CeCoIn5 (P4/mmm, roughly, rising to about 1,000 when cooled further in a field, at 2.3 K) was studied experimentally, and its Sommerfeld coefficient equals 300 mJ/(mol K²).